Cs3Bi2I6Cl3 has a forbidden gap of about 2.07 eV. The valence and conduction bands of AgBr0.75I0.25 are separated by around 2.45 eV. BiOBr0.875I0.125's forbidden gap is around 2.0 eV. Cu7GeSe5I is characterized by a forbidden gap of 1.37 eV. How wide is the forbidden gap in CsI3? It's 1.79 eV. Cs3Bi2I6Br3 has a forbidden gap of around 2.05 eV. CuTeI possesses a forbidden gap of about 1.4 eV. AgH3C4IN is characterized by a forbidden gap of 2.92 eV. The forbidden gap of Cs2TiI6 is approximately 1.02 eV. SbTeI has a forbidden gap of 1.28 eV.